Energy gap
- Yb2Ni12As7: 0 eV
- Na0.2K0.8AsSe2: 2.07 eV